| Crystal | E_g (eV) |
|---|---|
| (Al0.17Ga0.83)2O3 | 4.98 |
| PrV2Al20 | 0 |
| nickel trialuminide | 0 |
| Ca4Al2O6Fe2As2 | 0 |
| Al0.8Ga0.2Sb | 1.49 |
| lithium aluminum selenide (LiAlSe2) | 3.6 |
| manganese aluminum germanide | 0 |
| SrLiAl3N4 | 4.7 |
| V5Al8 | 0 |
| Al0.28In1.72Se3 | 2.0 |